Another example is Cs2ZnGe3Se8, with a bandgap of 2.31 eV.

Ca3Ir4Ge4 has no bandgap: it is a metal.

Take the bandgap of Pb0.97Ge0.03Se to be approximately 0.25 eV.

For Er(FeGe)2, the bandgap is zero.

The bandgap in SrHgGeSe4 amounts to about 2.42 eV.

Sr2ZnGe2OS6 has a 3.3 eV bandgap.

LiGe2N3 is characterized by a bandgap of approximately 4.16 eV.

UGe2 is metallic, so its bandgap is 0 eV.

CsHgGdSe3 has a 2.54 eV bandgap.

The accepted value for the bandgap of PbGd2Te4 is 0.46 eV.